| Compound | Bandgap (eV) |
|---|---|
| RbAuCl4 | 2.37 |
| Cs3Sb0.26Bi1.74Cl9 | 2.95 |
| Hg3Te2UCl6 | 2.6 |
| Re6Se8Cl2 | 1.58 |